Reported measurements

Task: give the experimental result for AlN (P63mc).
Answer: unit cell a = 3.111 Å, c = 4.978 Å, 10.43 Å³ per atom

Q: What unit cell has been measured for C26H12Cl4FeS14 (P21/m, 296 K)?
A: 15.73 Å³ per atom.